Measured properties

Researchers measured RbGaS2 (C2/c, powder) and found that its unit cell is a = 10.495 Å, b = 10.485 Å, c = 15.432 Å.
Researchers measured HfTe3O8 (Ia-3) and found that its unit cell is a = 11.291 Å, 14.99 Å³ per atom.
When CuHClO (P21/c) is measured, the unit cell is 12.85 Å³ per atom.
When KBS2 (R-3c) is measured, the unit cell is a = 15.52 Å, c = 8.424 Å.
When NbP2O7 (Pa-3) is measured, the unit cell is a = 8.083 Å, 13.20 Å³ per atom.
Researchers measured BaFe2As1.38P0.62 (I4/mmm, 300 K) and found that its unit cell is a = 3.93 Å, c = 12.838 Å.
When Sr3In2P4 (Pnnm) is measured, the unit cell is c = 4.289 Å.
Researchers measured LaB2Ru3 (P6/mmm) and found that its unit cell is a = 5.605 Å, c = 3.006 Å, 13.63 Å³ per atom.
When K2TaCl6 (Fm-3m, 298 K) is measured, the unit cell is a = 9.978 Å.
Researchers measured Co3W (P63/mmc) and found that its unit cell is a = 5.12 Å, c = 4.116 Å.
Researchers measured MgP4H20C6N2O12 (P21/c, 296 K) and found that its unit cell is 8.51 Å³ per atom.
Researchers measured Ba2TbIrO6 (Fm-3m) and found that its unit cell is a = 8.385 Å, 14.74 Å³ per atom.
Researchers measured Ta (Pm-3n, powder, A15 (beta-W type), 293 K) and found that its unit cell is a = 5.295 Å.
When SrNiGe2 (Cmcm) is measured, the unit cell is a = 4.429 Å, b = 17.42 Å, c = 4.2 Å.
Researchers measured Ti5Re24 (I-43m) and found that its unit cell is a = 9.606 Å, 15.28 Å³ per atom.
When Cr3Ge (Pm-3n, powder) is measured, the unit cell is a = 4.631 Å.
When C13H8 (P-1, 123 K) is measured, the unit cell is 9.28 Å³ per atom.
Researchers measured EuMn7O12 (C2/m, powder, 100 K) and found that its unit cell is b = 7.325 Å.
When Cs0.5Rb1.5SnCu3F12 (R-3, rhombohedral, Rb2SnCu3F12 type, hexagonal setting, 300 K) is measured, the unit cell is a = 14.019 Å, c = 20.357 Å.
Researchers measured C5H5Br5 (P21/c, 150 K) and found that its unit cell is a = 10.635 Å, b = 8.46 Å, c = 11.203 Å.
Researchers measured C10H6Br6CuN2 (P-1, 295 K) and found that its unit cell is 16.30 Å³ per atom.
Researchers measured GaCuTe2 (I-42d, polycrystal, 99% dense) and found that its unit cell is a = 6.019 Å, c = 11.931 Å.
Researchers measured OsO2 (P42/mnm) and found that its unit cell is a = 4.5 Å, c = 3.184 Å.
When CsMgAsH12O10 (F-43m, 293 K) is measured, the unit cell is a = 10.161 Å, 10.49 Å³ per atom.
When Gd0.99Nd0.01ScO3 (Pnma) is measured, the unit cell is a = 5.746 Å.
When GdSi (Pnma) is measured, the unit cell is a = 7.973 Å, b = 3.858 Å, c = 5.753 Å, 22.12 Å³ per atom.
When KFe3P3H4O12F2 (C2/c, 293 K) is measured, the unit cell is 11.20 Å³ per atom.
When Fe0.48Pd0.52 (P4/mmm) is measured, the unit cell is c = 3.66 Å.
Researchers measured Cu3SbS4 (I-42m, nanostructure) and found that its unit cell is a = 5.381 Å, c = 10.715 Å.
When YGa2.997Cr0.003B4O12 (R32, 300 K) is measured, the unit cell is c = 7.455 Å.
When ThSi2 (P6/mmm) is measured, the unit cell is a = 4.136 Å, c = 4.126 Å, 20.38 Å³ per atom.
Researchers measured Ga2O3 (R-3c, powder, 295 K) and found that its unit cell is a = 4.981 Å, c = 13.433 Å.